| Material | Band gap (eV) |
|---|---|
| CuTaO3 | 2.23 |
| ScNbO4 | 4.8 |
| CuTa2O6 | 2.4 |
| Zn(OH)F | 3.6 |